Table 7. Band gap of some solids
Material	Eg (eV)
Nb2PdS5	0
Ag5P(S2Cl)2	2.71
Na2In2SiS6	3.27
SnS0.1Se0.9	0.86
Nb3S4	0
BaFe2S3	0.16
BaHf0.176Zr0.824S3	1.88
Dy3GaS6	2.8
B2S3	3.7
NaInS1.5Se0.5	2.89